Going from tellurium trioxide to potassium triniobate, the band gap rises from 3.25 eV to 3.7 eV. For yttrium orthovanadate (YVO4), $E_g$ = 3.7 eV. Ge0.969Ga0.026Mo0.005O2 is characterized by a band gap of 4.6 eV. The band gap in BiYWO6 amounts to about 2.71 eV. Copper metaborate has a 4.0 eV band gap.